AgBi is a metallic conductor, and has no gap.

The gap of KBi3S5 is 1.26 eV.

Mn(BiTe2)2 and Bi1.5Sb0.5YO4Cl have gaps of 0.17 and 2.1 eV, respectively.

Sr3.00N0.97O0.050Bi1.060 is a semiconductor with a gap of approximately 0.89 eV.

Another example is Ca5Bi2(NH)2, with a gap of approximately 0.94 eV.

With a gap of 1.25 eV, Ag2BiO3 is a semiconductor.

TlBiP2Se6's gap is around 1.23 eV.

What is the gap of KPbBiSe3? It is 0.58 eV.

EuV2BiO8 (E_g = 2.64 eV) is a semiconductor.